Table 4. Band gap of some solids
Material	Eg (eV)
KBiFe2O5	1.6
BiTeBr	0.62
PtBiTe	0
BiOBr0.875I0.125	2.0
RuBi3	0
Bi2Zr2O7	2.27